Some typical values of the band gap are 3.91 eV for ScCuCa0.01O2 and 0 eV for MgCu2.